PbSeO₄'s band gap is approximately 4.3 eV. Consider ScNb(PbO₃)₂, which has a band gap of approximately 3.2 eV. For PbFe₂Te₄, $E_g$ = 0.55 eV. The valence and conduction bands of Pb0.88Ge0.12Se are separated by approximately 0.28 eV. For Pa, the band gap is zero. It takes 2.03 eV to lift an electron across the band gap of GaP0.5As0.5. Zn₃(PS₄)₂ is a wide-gap material. Its band gap is 3.3 eV. What is the band gap of Pd₃P? It has none, as it is a metal. Consider Cs₄GeP₄Se₁₂, which has a band gap of about 2.0 eV. Consider AsP, which has a band gap of around 0.23 eV.